Bandgap
- K₂Cu₂ThS₄: 2.17 eV
- krypton: 11.61 eV
- LaRu₂: 0 eV
- B₂Ir₃La: 0 eV
- LaErS₃: 1.6 eV
- La₃GaS₅O: 2.3 eV